Values from experiment

| formula | unit cell, lab-measured |
|---|---|
| H5C2S2N3O4 (P212121, 120 K) | a = 5.2 Å, b = 10.224 Å, c = 13.062 Å, 10.85 Å³ per atom |
| Zn2PHO5 (P-1, powder) | a = 5.554 Å, b = 5.699 Å, c = 6.473 Å |
| DyCuSeO (P4/nmm, powder) | a = 3.885 Å, c = 8.701 Å |
| NaSi (C2/c, powder) | a = 12.157 Å, b = 6.549 Å, c = 11.159 Å |
| Co2C (Pnnm, powder) | a = 4.465 Å |
| CaCuP0.8As0.2 (P63/mmc) | a = 4.085 Å, c = 7.822 Å |
| GaCuO2 (Pna21, powder, 293 K) | a = 5.46 Å, b = 6.61 Å, c = 5.274 Å |
| V2P0.5S0.5C (P63/mmc, 293 K) | a = 3.097 Å, c = 10.812 Å |
| CuAlCr4S8 (F-43m, powder, 300 K) | a = 9.941 Å |
| CrFeNi (Fm-3m, fcc solid solution) | a = 3.601 Å |
| UNiSn (F-43m) | a = 6.385 Å, 21.69 Å³ per atom |
| ErSnPd2 (Fm-3m) | a = 6.685 Å, 18.67 Å³ per atom |
| BaGe4O9 (P321, powder) | a = 11.61 Å, c = 4.74 Å |
| PH3O4 (P21/c, 295 K) | 9.51 Å³ per atom |
| Zr4.5Ru0.5Ge3 (P63/mcm, doped, hexagonal Mn5Si3-type) | a = 8.083 Å, c = 5.651 Å |
| HgC2N2 (I-42d) | a = 9.643 Å, c = 8.88 Å, 20.64 Å³ per atom |
| Ge2Sb2Te5 (P-3m1, film) | a = 4.253 Å |
| ZnP4O11 (P21/c) | 12.82 Å³ per atom |
| PuSn3 (Pm-3m) | a = 4.63 Å, 24.81 Å³ per atom |
| LuPd (Pm-3m) | a = 3.422 Å, 20.04 Å³ per atom |
| In4Sn3O12 (R-3, powder, rhombohedral fluorite-derived M7O12, hexagonal setting, 300 K) | a = 9.46 Å, c = 8.858 Å |
| LiK(C4N3)2 (P21/c, 203 K) | a = 12.657 Å, b = 10.68 Å, c = 7.784 Å |
| Ti2AlC0.408N0.392 (P63/mmc) | a = 3.02 Å, c = 13.618 Å |
| V2O3 (C2/c) | c = 5.548 Å |
| EuAu3In3 (Pmmn) | c = 9.073 Å |
| TiC0.73N0.27 (Fm-3m, 298 K) | a = 4.301 Å |
| C8H5FO4 (P21/m, 297 K) | 10.71 Å³ per atom |
| Zn0.973Ga0.018S (F-43m) | a = 5.406 Å |
| EuB7ClO18 (P21/c, 100 K) | 12.34 Å³ per atom |
| Na3ScB2O6 (P21/c, 153 K) | 11.13 Å³ per atom |
| BeO (P63mc) | a = 2.694 Å, c = 4.393 Å, 6.90 Å³ per atom |
| SrGeO3 (C2/c, low-temperature alpha phase, pseudo-wollastonite type, monoclinic C2/c) | a = 12.533 Å, b = 7.262 Å, c = 11.259 Å |